Ce2RhIn8 is a metal, with no bandgap. CeIrSn is metallic, so its bandgap is 0 eV. What is the bandgap of Ce2TeO2? It is 2.1 eV. What is the bandgap of Ce2S3? It is approximately 2.0 eV. CeIr3B2 is a metal (E_g = 0 eV). Ce2Ge5Rh3 has a bandgap of 0 eV. It is a metal. Ce2Zn17 is a metallic conductor, and has no bandgap. CeIn2Ni9 is a metal (E_g = 0 eV). For CeCoSi3, the bandgap is zero. For Ce4Se3O4, the bandgap is 1.69 eV.